[experimental] AlAs (F-43m, film): Rise of the zone-centre LO phonon frequency of AlAs(1-x)Sb(x) for each 0.1 increase in As fraction (so it falls by this much for each 0.1 of As replaced by Sb); one-mode and nearly linear from AlSb to AlAs: value = 6.5 cm-1 per 0.1 of As fraction